Fe₃C is metallic, so its forbidden gap is 0 eV.

How wide is the forbidden gap in FeNbO₄? It's about 2.05 eV.

The forbidden gap of Al₈Fe₄Np is 0 eV, as it is metallic.

FeTi has no forbidden gap: it is a metal.

The forbidden gap in Bi₂FeCrO₆ amounts to 1.5 eV.

PbFe0.5Nb0.5O3's forbidden gap is around 2.67 eV.